Sm2Mn3Sb4S12 has a band gap of 1.5 eV.

For Cs3Sb0.26Bi1.74Cl9, the band gap is 2.95 eV.

What is the band gap of Ga0.878In0.122As0.113Sb0.887? It is 0.58 eV.

With a band gap of about 0.24 eV, Mg3Sb1.1Bi0.9 is a narrow-gap material.